For Cd(SbO₃)₂, the bandgap is 3.48 eV. The conduction band of SbSeI lies 1.7 eV above its valence band.